Measured properties

composition & method & value [1e-2 A/GPa] \\
\hline
AlHO2 (Pmn21, powder): Pressure slope of the D...O hydrogen-bond length in the 74% deuterated crystal, linear fit over 0 to 9.2 GPa (negative: shortens from 1.567 A) & experiment & -1.81 \\